Experimental results

Researchers measured SrBi3 (Pm-3m, by magnetisation and heat capacity, on a single crystal) and found that its superconducting temperature is 5.75 K. When LuB2Ru3 (P6/mmm, from the jump in specific heat, on a polycrystal) is measured, the superconducting temperature is 0.95 K. Researchers measured LaPd2Si2 (I4/mmm) and found that its superconducting temperature is 0.39 K. Researchers measured ErB4Rh4 (P42/nmc) and found that its superconducting temperature is 8.7 K. When LuB12 (Fm-3m) is measured, the superconducting temperature is 0.42 K. When Zr2Fe (I4/mcm) is measured, the superconducting temperature is 0.17 K. When PtTe (R-3m, by resistivity, susceptibility and heat capacity, on single crystals) is measured, the superconducting temperature is 0.57 K. Researchers measured PrFePO (P4/nmm, from the jump in heat capacity, on single crystals annealed in oxygen) and found that its superconducting temperature is 3.6 K. Researchers measured Th7Ni3 (P63mc, roughly) and found that its superconducting temperature is 2 K. Researchers measured LaPd2Sb2 (P4/nmm, by magnetisation and resistivity) and found that its superconducting temperature is 1.4 K. When YB2Ru3 (P6/mmm, from the heat capacity, on a polycrystal) is measured, the superconducting temperature is 0.71 K. Researchers measured Hf (P63/mmc) and found that its superconducting temperature is 0.128 K. Researchers measured LaIrSi3 (I4mm, from the heat capacity's jump, on a polycrystal) and found that its superconducting temperature is 0.72 K. Researchers measured LiFeP (P4/nmm, at the transition's onset, by radio-frequency susceptibility, on a single crystal) and found that its superconducting temperature is 4.9 K. When Nb3Os (Pm-3n) is measured, the superconducting temperature is 1.05 K. When Mo (Im-3m) is measured, the superconducting temperature is 0.92 K. When BaPtSi3 (I4mm, on a polycrystal) is measured, the superconducting temperature is 2.25 K. When LaCuSb2 (P4/nmm, by resistivity, magnetisation and heat capacity, on a single crystal) is measured, the superconducting temperature is 1 K. When Mo3Sb7 (Im-3m, in the slightly tetragonal phase below 53 K, by heat capacity, on a single crystal) is measured, the superconducting temperature is 2.35 K. Researchers measured LuPd2Si2 (I4/mmm) and found that its superconducting temperature is 0.67 K. When TaPbSe2 (P-6m2, from the heat capacity's jump, on a single crystal) is measured, the superconducting temperature is 3.78 K. When ScPdGe (P-62m, by resistivity and heat capacity, on a polycrystal) is measured, the superconducting temperature is 0.9 K. When HfAlNi2 (Fm-3m) is measured, the superconducting temperature is 0.74 K. When RbC8 (Fddd) is measured, the superconducting temperature is 0.026 K. Researchers measured SbRu (Pnma) and found that its superconducting temperature is 1.2 K. Researchers measured ScRuSi (Pnma, with a transition spread from 2.0 to 2.9 K, from the heat capacity's jump, on a polycrystal) and found that its superconducting temperature is 2.35 K. Researchers measured CeIr2 (Fd-3m) and found that its superconducting temperature is 0.25 K. Researchers measured SnAs (Fm-3m, roughly, from the resistivity, on a crystal) and found that its superconducting temperature is 3.6 K. Researchers measured ScOs2 (P63/mmc, from the heat capacity's jump, on a polycrystal) and found that its superconducting temperature is 5.36 K. When LuOs2 (P63/mmc, from the heat capacity's jump, on a polycrystal) is measured, the superconducting temperature is 3.47 K. When V3Ga (Pm-3n) is measured, the superconducting temperature is 16.5 K. When YRh4B4 (P42/nmc) is measured, the superconducting temperature is 11.34 K.